| Crystal | Band-gap energy (eV) |
|---|---|
| BaIn2Se4 | 2.62 |
| InAs0.66P0.34 | 0.7 |